Energy gap
- cadmium gallium oxide (CdGa₂O₄): 3.5 eV
- NiOOH: 1.75 eV
- lithium nickelate (LiNiO₂): 0.4 eV
- potassium bismuthate: 2.04 eV